GaInO3 has a wider band gap (3.3 eV) than Fe10Ti10O35 (2.5 eV).

Another example is KV3O8, with a band gap of 1.91 eV.

$E_g$(AgCrO2) = 1.68 eV.

How wide is the band gap in CdO? It's approximately 0.84 eV.

Zn2GeO4 is characterized by a band gap of 4.68 eV.